| Compound | $E_g$ (eV) |
|---|---|
| PdCrO2 | 0 |
| FePd3 | 0 |
| Ge2Pd2Yb | 0 |
| Li2PdO3 | 2.29 |